Reported measurements

- Ba2CoNbO6 (Pm-3m): unit cell (measured) a = 4.079 Å
- Yb2AlSi2 (P4/mbm): unit cell (measured) c = 4.226 Å
- YCoC2 (Amm2): unit cell (measured) a = 3.54 Å, b = 4.52 Å, c = 6.03 Å
- PrNiGe2 (Cmcm): unit cell (measured) a = 4.235 Å, b = 16.8 Å, c = 4.212 Å
- C14H12CuN6O2S2 (P-1, 296 K): unit cell (measured) a = 6.571 Å, b = 7.353 Å, c = 9.654 Å
- Na2CoScF7 (Imma): unit cell (measured) a = 7.431 Å
- Bi4I2O5 (P21): unit cell (measured) 21.48 Å³ per atom
- ErSi1.67 (P6/mmm): unit cell (measured) a = 3.799 Å, c = 4.09 Å
- Tm2.20Ca2.80Ge4 (Pnma, orthorhombic Gd5Si4-type, Pnma setting, 200 K): unit cell (measured) a = 7.383 Å, b = 15.049 Å, c = 7.87 Å
- Cs5PuCl8O6 (P21, 173 K): unit cell (measured) 31.20 Å³ per atom
- C8H8Cl2CoN4 (I4122, 293 K): unit cell (measured) a = 7.419 Å, c = 19.935 Å, 11.93 Å³ per atom
- TaCoTe2 (P21/c, 298 K): unit cell (measured) 22.21 Å³ per atom
- MoS0.6Se1.4 (P63/mmc): unit cell (measured) a = 3.249 Å
- Se (P21/c): unit cell (measured) a = 9.31 Å, b = 8.07 Å, c = 12.85 Å
- H7C4NO (P21/c, 120 K): unit cell (measured) 9.20 Å³ per atom
- EuGePt (P213): unit cell (measured) a = 6.551 Å, 23.43 Å³ per atom
- CeGa0.87Si1.13 (I41/amd, 120 K): unit cell (measured) c = 14.274 Å
- Sr2Si3Ni (P6/mmm): unit cell (measured) a = 4.069 Å, c = 4.663 Å
- C3H3N4O8F (P21/c, 173 K): unit cell (measured) 10.91 Å³ per atom
- Nd2SnS5 (Pbam, 293 K): unit cell (measured) a = 7.772 Å, b = 11.218 Å, c = 3.927 Å, 21.40 Å³ per atom
- Na3Ca3AlSb4 (P63mc, 200 K): unit cell (measured) a = 10.012 Å, c = 7.604 Å, 30.01 Å³ per atom
- Eu3InP3 (Pnma, 140 K): unit cell (measured) a = 12.652 Å, b = 4.268 Å, c = 13.564 Å, 26.16 Å³ per atom
- KAuS2O8 (C2/c): unit cell (measured) 13.87 Å³ per atom
- YB2C2 (P4/mbm, polycrystal): unit cell (measured) c = 3.551 Å